The gap is 0 eV for EuCo₂Si₂, 1.65 eV for EuS, 2.32 eV for Cu₂EuGeS₄ and 7.9 eV for Ca0.999Eu0.001MgSi2O6.